| Compound | Eg (eV) |
|---|---|
| Sr2CuO3 | 1.5 |
| Sr0.95Ti0.995Cu0.005O3 | 3.3 |
| Sr2ZnMoO6 | 2.7 |
| Sr2Sb2Se3O2 | 1.72 |
| Sr0.95Ti0.95Cu0.05O3 | 3.27 |
| SrFe2P2 | 0 |
| TaAl | 0 |
| SmTaO4 | 3.68 |
| Ta3Al | 0 |
| CaTaO2N | 2.4 |